When Zn2CoP2H8O12 (Pnma, 293 K) is measured, the unit cell is a = 10.568 Å, b = 18.258 Å, c = 5.025 Å, 9.70 Å³ per atom. Researchers measured FeH16C4N2Cl4 (C2/c, 10 K) and found that its unit cell is 10.48 Å³ per atom. When EuNiGe3 (I4mm, powder) is measured, the unit cell is a = 4.338 Å, c = 9.895 Å. Researchers measured Mn0.9Zn0.1V2O4 (Fd-3m, cubic spinel, 300 K) and found that its unit cell is a = 8.509 Å. When Er2BiO2 (I4/mmm, powder, 295 K) is measured, the unit cell is a = 3.846 Å, c = 13.159 Å. Researchers measured C6H3O2NCl2 (P-1, 150 K) and found that its unit cell is 12.94 Å³ per atom. When DySiIr (Pnma) is measured, the unit cell is a = 6.817 Å, b = 4.193 Å, c = 7.438 Å, 17.72 Å³ per atom. When SrPd2 (Fd-3m) is measured, the unit cell is a = 7.826 Å, 19.97 Å³ per atom. When CrMoGaC (P63/mmc, 295 K) is measured, the unit cell is a = 2.978 Å, c = 12.913 Å. When LiYGa4 (P-6m2) is measured, the unit cell is a = 4.317 Å, c = 6.872 Å, 18.48 Å³ per atom. When Ga4SnSe7 (Pc, 293 K) is measured, the unit cell is 26.25 Å³ per atom. When CoH6C4O6 (P212121, 173 K) is measured, the unit cell is a = 7.754 Å, b = 8.875 Å, c = 8.987 Å, 9.09 Å³ per atom.